CsSnCl3's energy gap is about 2.8 eV.

For CrCl3, the energy gap is 3.0 eV.

The valence and conduction bands of Cs2SnCl2.57Br3.43 are separated by around 3.51 eV.

The accepted value for the energy gap of K2SbF2Cl3 is about 4.01 eV.

GdBi2ClO4 and CsMgCl3 have energy gaps of 2.34 and 8.5 eV, respectively.